Reported measurements

formula	static permittivity (lab-measured)
SrTiO3 (Pm-3m, cubic perovskite)	345
Sr2MgGe2O7 (P-421m, polycrystal)	8.6
BiMnO3 (C2/c, monoclinic distorted perovskite, 300 K)	18
CaWO4 (I41/a, along c, 295 K)	9
YbTiTaO6 (Pbcn, 94% dense)	19
Mg2Ge (Fm-3m)	22
TiCoO3 (R-3, powder, 0 K)	19